Forbidden gap
- KSnAsS5: 2.11 eV
- KC8: 0 eV
- K4GeSe4: 2.46 eV
- KCu4S2Te: 0 eV
- KSbS2: 1.67 eV
- KH2PO4: 7.0 eV